The band gap is 0 eV for GaV, 2.17 eV for CsGaSe₃, 2.35 eV for Ga₄Pb₄GeS₁₂, 2.46 eV for Fe1.4Ga0.6O3, 1.08 eV for Ba₂YGaTe₅ and 0 eV for AuGa.